| Material | Eg (eV) |
|---|---|
| NaAu(IO3)4 | 2.6 |
| CsAu | 2.5 |
| Zr3Au | 0 |
| CsAu(IO3)4 | 2.6 |
| Au3Cu | 0 |
| AuAl2 | 0 |
| La3Sb4Au3 | 0.15 |
| Yb3In3Ge2Au | 0 |
| AuZn | 0 |
| Cs2Au2Br6 | 1.6 |